Tb is a metal ($E_g$ = 0 eV). How wide is the forbidden gap in Tb4Ti(SeO)4? It's 0.33 eV. The forbidden gap of TbTaO4 (4.0 eV) is narrower than that of BaTa2O6 (4.1 eV).